Laboratory data

Task: give the experimental result for Ba2MnMoO6 (Fm-3m, in a non-collinear model, at 1.5 K, by neutron diffraction, on a powder, for Mn).
Answer: ordered moment 3.87 μB

Q: What ordered moment has been measured for CoPt (P4/mmm, powder, for Pt)?
A: 0.25 μB.

Task: give the experimental result for PrCrO3 (Pnma, at 10 K, by neutron diffraction, on a powder, for Cr).
Answer: ordered moment 2.34 μB

Task: give the experimental result for SrTcO3 (Pnma, powder, perovskite, for Tc).
Answer: ordered moment 1.9 μB

Q: What ordered moment has been measured for Mn (I-43m, for Mn)?
A: 1.9 μB.

Q: What ordered moment has been measured for Mn3.1Ge0.9 (I4/mmm, for Mn, 295 K)?
A: 2.6 μB.

Q: What ordered moment has been measured for DyMnSi (Pnma, give or take 0.1, at 2 K, by neutron diffraction, on a powder, for Mn)?
A: 3.2 μB.

Task: give the experimental result for EuNi2As2 (I4/mmm, tetragonal ThCr2Si2 type, for Eu, 2 K).
Answer: ordered moment 6.75 μB

Task: give the experimental result for VOCl (P2/c, powder, monoclinic low-temperature phase, P112/n, for V, 2 K).
Answer: ordered moment 1.3 μB

Task: give the experimental result for Ca3Ru2O7 (Cmc21, bilayered Ruddlesden-Popper n=2, field-induced ferromagnetic state, for Ru).
Answer: ordered moment 1.73 μB

Q: What ordered moment has been measured for La3OsO7 (Cmcm, at 5 K, by neutron diffraction, on a powder, for Os)?
A: 1.7 μB.

Q: What ordered moment has been measured for NdMgSn (I4/mmm, powder, for Nd, 2 K)?
A: 3.4 μB.

Q: What ordered moment has been measured for HoZrSb (I4/mmm, powder, for Ho, 2 K)?
A: 5.11 μB.

Task: give the experimental result for Fe2Mo3O8 (P63mc, powder, for Fe, 4.2 K).
Answer: ordered moment 4.6 μB

Q: What ordered moment has been measured for Nd2Mo2O7 (Fd-3m, roughly, at 1.6 K, by neutron diffraction, on a single crystal, for Mo)?
A: 1.3 μB.

Task: give the experimental result for NdMn4.5Fe1.5Ge6 (P6/mmm, for Nd, 30 K).
Answer: ordered moment 2.6 μB